Values from experiment

Experiment gives VPt4 (Fm-3m) a unit cell of a = 3.887 Å.
Experiment gives MoTe0.32Se1.68 (P63/mmc, 100 K) a unit cell of a = 3.311 Å, c = 13.14 Å.
Experiment gives Na2B12S8I12O17 (P-1, 160 K) a unit cell of 22.60 Å³ per atom.
Experiments find that NiAs (P63/mmc) has a unit cell of a = 3.602 Å, c = 5.009 Å, 14.07 Å³ per atom.
Experiments find that C2HO2N (P21/c, 293 K) has a unit cell of 10.12 Å³ per atom.
Experiment gives H2C2NO (Pnma, 293 K) a unit cell of a = 11.867 Å, b = 12.222 Å, c = 6.429 Å, 9.71 Å³ per atom.
Experiment gives YFe2Co4Ge6 (P6/mmm, 295 K) a unit cell of a = 5.091 Å.
Experiment gives GaMo4Se8 (F-43m) a unit cell of a = 10.175 Å, 20.26 Å³ per atom.
Experiments find that Sm2NiMnO6 (P21/c, powder, monoclinic double perovskite, 300 K) has a unit cell of a = 5.356 Å, b = 5.539 Å, c = 7.617 Å.
Experiments find that UTi2O6 (C2/m, powder) has a unit cell of a = 9.813 Å, b = 3.769 Å, c = 6.924 Å.
Experiments find that Nd0.4Gd0.6AlO3 (Pnma, 295 K) has a unit cell of a = 5.293 Å.
Experiments find that UCo3B2 (P6/mmm) has a unit cell of a = 4.956 Å, c = 3.072 Å, 10.89 Å³ per atom.
Experiment gives C6H13O7N3 (P-1, 273 K) a unit cell of 8.95 Å³ per atom.
Experiments find that SrIrO3 (C2/c, powder, monoclinic distorted 6H perovskite, 300 K) has a unit cell of a = 5.601 Å, b = 9.626 Å, c = 14.168 Å.
Experiment gives MnB2H8 (P-4n2, 295 K) a unit cell of a = 5.553 Å, c = 6.073 Å, 8.51 Å³ per atom.
Experiment gives CeMgSn (Pnma, powder) a unit cell of a = 7.731 Å, b = 4.649 Å, c = 9.083 Å.